Measured properties

compound, source, melting point [K]
TiC (Fm-3m), measured, 3340
CsCaCl3 (Pm-3m), measured, 1182
CaIn (Pm-3m), measured, 1168
Ca0.59Sr0.41F2 (Fm-3m), measured, 1635
Co0.852Se (P63/mmc), measured, 1351
PbO (Pbcm), measured, 1159
C4H10O (P1), measured, 184
Eu2O3 (Im-3m), measured, 2623
YF3 (P-3m1), measured, 1428
Li2O (Fm-3m), measured, 1711
C6N6O3 (P21/c), measured, 342
CaMoO4 (I41/a), measured, 1753